Reported measurements

- Mg1.95Na0.01Zn1Sb2 (P-3m1, FTIR optical absorption edge, 295 K): band gap (experimental) 0.3 eV
- ZnIn2S4 (R3m, optical absorption, 91 K): band gap (experimental) 3.0 eV
- BaTiS3 (P63cm, quasi-1D hexagonal, optical absorption): band gap (experimental) 0.3 eV
- Bi2S3 (Pnma, powder, diffuse reflectance, 295 K): band gap (experimental) 1.3 eV